The accepted value for the gap of GeO2 (rutile) is approximately 4.68 eV.

LaOI has a wider gap (4.82 eV) than SrIn2O4 (3.6 eV).

V5O9 has a 0.2 eV gap.

For BaZr0.999Bi0.001O3, the gap is around 4.9 eV.

CrTaO4 has a gap of 2.82 eV.